Cs(MnP)2 (I4/mmm, powder, 3.5 K): Ordered moment per Mn atom at 3.5 K in the C-type antiferromagnetic state of CsMn2P2 (nearest Mn neighbours in a plane antiparallel, adjacent Mn planes parallel, moments along c) | measured | value 2.94 muB
Mn2P (P-62m, polycrystal): Size of the ordered moment per atom on the square-pyramidal Mn(2) site in antiferromagnetic Mn2P, along the a axis; two of every three Mn(2) atoms carry it and the third has none (± 0.03 muB) | measured | value 0.84 muB
MnCo2Ge (Fm-3m, polycrystal, 110 K): Spin moment of a Ti atom in Co2MnGe with Ti in place of 40% of the Mn, at 110 K (negative means antiparallel to the Co and Mn moments; uncertainty 0.05 muB) | measured | value -0.06 muB
MnSi (P213, 4.2 K): Saturated moment per Mn atom at 4.2 K under a hydrostatic pressure of 6.6 kbar (0.389 muB at ambient pressure) | measured | value 0.359 muB
LaCrGe3 (P63/mmc, 9 K): Ferromagnetic ordered moment per Cr (along c) under 1.9 GPa of hydrostatic pressure, not biaxial strain, at 9 K: 1.4(3) muB, unchanged within error from 1.5(3) muB at zero pressure and 5 K | measured | value 1.4 muB
FeCu2SiS4 (Pmn21, powder, 2 K): Ordered moment per Fe atom at 2 K in the antiferromagnetic state of Cu2FeSiS4, with propagation vector k = (1/2,1/2,1/2) and spins canted about 14° out of the ac plane | measured | value 2.9 muB
MnSn2 (I4/mcm): Average ordered sublattice moment per Mn atom (approximate) in antiferromagnetic MnSn2 | measured | value 2.3 muB
Ni2GeO4 (Fd-3m, 11.5 K): Ordered moment per kagome-plane Ni at 11.5 K, between the two Néel transitions, where the ferromagnetic kagome (111) planes are stacked antiferromagnetically and the triangular-plane spins are still disordered (not a saturated value) | measured | value 1.3 muB
CoB (Pnma, 4.2 K): Ferromagnetic moment (approximate) carried by a Co atom that has three or more Mn neighbours in ferromagnetic Co1-xMnxB alloys, from hyperfine fields at 4.2 K | measured | value 0.2 muB
AlCrCo2 (Fm-3m, polycrystal): Magnetic moment per Fe atom, parallel to the Co moments, in Co2CrAl with 40% of the Cr replaced by Fe (Co2Cr0.6Fe0.4Al) | measured | value 2.64 muB
Co (Fm-3m, film): Ordered moment per Co atom in ferromagnetic (parallel-spin) fcc cobalt, as an epitaxial film on Cu(001) between 0.7 and 2 nm thick; uncertainty 0.25 muB | measured | value 1.8 muB
Mn5Si3 (P63/mcm, powder, 20 K): Magnitude of the ordered moment at 20 K (uncertainty 0.5 muB) on the two thirds of 6g sites that order (site average, about 84% Mn and 16% Fe) in antiferromagnetic Mn3Fe2Si3, with 40% of Mn replaced by Fe | measured | value 1 muB
Co4N (Pm-3m, film, 10 nm, 100 K): Site-averaged spin moment per Fe atom in Co3FeN (one Co in four replaced by Fe, spread over corner and face-centre sites) at 100 K, parallel to the Co moments | measured | value 2.08 muB
Sr2FeClO3 (P4/nmm, powder, 4 K): Ordered moment per Fe atom at 4 K in the antiferromagnetic state of Sr2FeO3Cl, in which neighbouring spins within each Fe plane are antiparallel (k = (1/2 1/2 0)) and lie in the basal plane | measured | value 3.929 muB
Ni2GeO4 (Fd-3m, 7 K): Ordered moment per Ni at 7 K in the k = (1/2,1/2,1/2) antiferromagnet, the same on kagome and triangular sites, fitted with all spins lying in the (111) plane (the arrangement that polarized neutrons favour) | measured | value 1.8 muB
Cs(MnP)2 (I4/mmm, powder, 300 K): Ordered moment per Mn atom at 300 K in CsMn2P2, where neutrons still see C-type antiferromagnetic order (nearest Mn neighbours in a plane antiparallel, adjacent Mn planes parallel, moments along c) | measured | value 2.29 muB
MnGe (P213, powder): Ordered moment per MnGe in the low-spin state below 10 K, constant from about 6 GPa to 10.1 GPa (down from about 1.9 muB at ambient pressure) | measured | value 0.6 muB
LiCrO2 (R-3m): Ordered magnetic moment of one Cr atom in the noncollinear 120-degree antiferromagnetic state (uncertainty 0.13 muB) | measured | value 2.68 muB
Mn3Pt (Pm-3m, powder, 77 K): Ordered moment per atom (±0.4 muB), averaged over Mn and Fe, at 77 K in triangular antiferromagnetic Mn2.76Fe0.21Pt1.03 (Fe on about 7% of the Mn sites), against 3.0±0.3 muB per Mn in undoped Mn3Pt | measured | value 2.4 muB
Ni (Fm-3m): Approximate low-temperature saturation moment per Ni atom in ferromagnetic (parallel-spin) pure nickel | measured | value 0.6 muB
Sr2FeO4 (I4/mmm, powder, 1.8 K): Smallest ordered moment per Fe atom (minor axis of the spin ellipse, along [110]) in the elliptical cycloidal spiral with k = (0.137, 0.137, 0), at 1.8 K in zero field; best-fitting model, with spins in the ab plane | measured | value 1.9 muB
CoPt (P4/mmm, film): Spin moment on each Co atom in ferromagnetic L1_0 CoPt (Co spins parallel), from X-ray magnetic circular dichroism; orbital part not included | measured | value 1.75 muB